Table 8. Forbidden gap of some solids
Material	E_g (eV)
PbMo₆Se₈	0
Cu₂CeSe₃	0.22
BaIn₂Se₄	2.62
Tb₄O₄Se₃	1.38
Sb₂Se₃	1.2
Tl₂SiSe₃	2.1